Band-gap energy
- Sr2CrNbO6: 2.36 eV
- CrFeO3: 1.67 eV